What is the band gap of BaBrI? It is 5.58 eV. BiOBr0.125I0.875 ($E_g$ = 1.75 eV) is a semiconductor.